The energy gap is 2.59 eV for germanium(II) iodide (GeI₂), 1.71 eV for KEuGeS₄, 2.49 eV for Cs₂CdGe₃Se₈, 2.3 eV for Tl₂GeS₃, 0 eV for Ti₅Ge₃, 0 eV for FeGeU, 2.52 eV for cadmium thiogermanate, 1.16 eV for Ge₃₈Sb₈I₈, 1.45 eV for Cu2CdGeS0.8Se3.2 and 0 eV for GeZr₃.